The conduction band of Bi3O4Cl lies 2.8 eV above its valence band.

La3GaS5O has a 2.3 eV band gap.

The valence and conduction bands of YTaO4 are separated by 5.1 eV.

With a band gap of approximately 1.31 eV, ZnFe4CoO8 is a semiconductor.

AgAl0.2Ga0.8O2 is a semiconductor with a band gap of about 2.31 eV.

What is the band gap of TaO2F? It is 4.1 eV.